Energy gap
- cesium copper tribromide (CsCuBr3): 1.8 eV
- Cs2TiI2Br4: 1.38 eV